Values from experiment

As measured, Sr2MgReO6 (I4/m, powder, tetragonal ordered double perovskite, 300 K) is found to have a unit cell of a = 5.578 Å, c = 7.941 Å.

ZnH6C4O4 (P21/c, 293 K) was studied experimentally, and its unit cell equals 11.04 Å³ per atom.

BaZrF6 (Cmme, 293 K) was studied experimentally, and its unit cell equals a = 7.681 Å, b = 11.357 Å, c = 5.511 Å.

As measured, CoFeMnSn (F-43m, powder) is found to have a unit cell of a = 5.999 Å.

As measured, Eu4I6O (P63mc, 293 K) is found to have a unit cell of a = 10.403 Å.

As measured, Mn3RhN (Pm-3m) is found to have a unit cell of a = 3.938 Å.

C2H3O2N2 (P-1, 120 K) was studied experimentally, and its unit cell equals 8.92 Å³ per atom.

As measured, BaZr0.9Y0.1O2.95 (Pm-3m, doped, cubic perovskite) is found to have a unit cell of a = 4.202 Å.

As measured, Pr4CdPt (F-43m, powder) is found to have a unit cell of a = 14.095 Å.

BaHo2NiO5 (Immm) was studied experimentally, and its unit cell equals a = 3.755 Å, b = 5.732 Å, c = 11.271 Å, 13.48 Å³ per atom.

Cr3IrN (Pm-3m) was studied experimentally, and its unit cell equals a = 3.843 Å.

Cs2NaRhCl6 (R-3m, 12-layer polytype, powder) was studied experimentally, and its unit cell equals a = 7.269 Å, c = 36.378 Å.

As measured, AgAlSe2 (I-42d) is found to have a unit cell of a = 5.95 Å, c = 10.71 Å.

LaAg0.54Au0.46Sb2 (P4/nmm, tetragonal ZrCuSi2-type) was studied experimentally, and its unit cell equals a = 4.407 Å, c = 10.678 Å.

As measured, In2Te2MoO10 (P21/c, 293 K) is found to have a unit cell of 13.66 Å³ per atom.

Gd4Co2In0.97Ge4 (C2/m, 173 K) was studied experimentally, and its unit cell equals a = 15.548 Å, b = 4.248 Å, c = 7.058 Å.

As measured, La0.95Sr0.05TiO3 (Pnma) is found to have a unit cell of a = 5.595 Å.

C10H12CdN4O4 (P-1, 298 K) was studied experimentally, and its unit cell equals 10.88 Å³ per atom.

CeH14Cl3O7 (P-1, 120 K) was studied experimentally, and its unit cell equals 10.74 Å³ per atom.

Ho8CoIn3 (P63mc, powder) was studied experimentally, and its unit cell equals a = 10.286 Å, c = 6.903 Å.

As measured, Na2La2Ti3O10 (I4/mmm, powder) is found to have a unit cell of a = 3.836 Å, c = 28.538 Å.

As measured, NaIO3 (Pnma) is found to have a unit cell of a = 6.395 Å, b = 8.128 Å, c = 5.75 Å, 14.94 Å³ per atom.

As measured, H5C3SN3 (P21/c, 150 K) is found to have a unit cell of 11.26 Å³ per atom.

LaPt5 (P6/mmm) was studied experimentally, and its unit cell equals a = 5.393 Å, c = 4.388 Å.

V2O3 (R-3c) was studied experimentally, and its unit cell equals a = 4.952 Å, c = 14.002 Å.

Zr2Si (I4/mcm, powder) was studied experimentally, and its unit cell equals a = 6.604 Å, c = 5.314 Å.

CuNi2Sn (Fm-3m) was studied experimentally, and its unit cell equals a = 5.932 Å, 13.05 Å³ per atom.

Gd2Sn2O7 (Fd-3m, powder, pyrochlore) was studied experimentally, and its unit cell equals a = 10.45 Å.

HoFe0.5Cr0.5O3 (Pnma, orthorhombic GdFeO3-type perovskite, Pbnm setting, 300 K) was studied experimentally, and its unit cell equals a = 5.266 Å, b = 5.556 Å, c = 7.576 Å.

As measured, H8C2SNCl (P21/c, 173 K) is found to have a unit cell of 10.78 Å³ per atom.

As measured, CH6N6 (Ccce) is found to have a unit cell of a = 6.763 Å, b = 17.751 Å, c = 16.316 Å.

As measured, ScH2 (Fm-3m, film, 100 nm) is found to have a unit cell of a = 4.77 Å.